Reported measurements

## InP (F-43m, 77 K): Initial slope dEg/dx of the band gap of InP(1-x)As(x) at the InP end at 77 K, the linear term of a quadratic fit for As fraction x from 0 to 0.67. Negative means the gap narrows as As replaces P
Lab-measured results
value: -1.073 eV per unit As fraction